CsCuPSe3 (E_g = 2.44 eV) is a semiconductor.

CsSnBr0.99Cl2.01 is a semiconductor whose band gap is 2.42 eV.

CsInSn2Se6 is a semiconductor with a band gap of around 1.78 eV.

Cs2TiAg2S4 is characterized by a band gap of approximately 2.44 eV.